Strontium nickel tungstate's forbidden gap is 3.17 eV. For OsW2, the forbidden gap is zero. It takes around 2.3 eV to lift an electron across the forbidden gap of copper(II) tungstate. The conduction band of strontium magnesium tungstate (Sr2MgWO6) lies 3.6 eV above its valence band. The conduction band of CsTi0.5W1.5O6 lies 3.5 eV above its valence band. Wolfram (W) is metallic, so its forbidden gap is 0 eV. W3P has no forbidden gap: it is a metal. The forbidden gap in Mo0.91W0.09Te2 amounts to 0.98 eV. For Zn3WN4, E_g = 4.0 eV. Lithium ditungstate (Li2W2O7) has a 4.03 eV forbidden gap.